Table 6. Band gap of some solids
Material	E_g (eV)
RuS1.90	1.25
lithium hexathiohypodiphosphate	3.74